KZn2BO3Cl2 is known to have a band gap of 6.39 eV. K3Li2Nb5O15 has a 3.2 eV band gap. KSc(SeO3)2 is known to have a band gap of 5.4 eV. K2Hg3Ge2S8 ($E_g$ = 2.7 eV) is a semiconductor. For Na0.35K0.65AsSe2, $E_g$ = 2.01 eV. KP15 exhibits a band gap of about 1.8 eV. KOs2O6 is metallic, so its band gap is 0 eV. The conduction band of KSnAs lies around 0.65 eV above its valence band. Consider KHgAs, which has a band gap of 0.14 eV. KC6 is a metal, with no band gap.